| Crystal | Bandgap (eV) |
|---|---|
| Na0.75Cu0.25In5S8 | 1.85 |
| K2Hg6S7 | 1.51 |
| PtS2 | 0.95 |
| RbSnAsS5 | 2.07 |
| Cu0.59Ga0.575Ge0.42S2 | 2.41 |
| Hg3S2Cl2 | 2.56 |
| ZnLu2S4 | 3.7 |
| Ag2GeS3 | 1.98 |
| ZnIn2S4 (hexagonal) | 2.29 |
| Ta2NiS5 | 0.27 |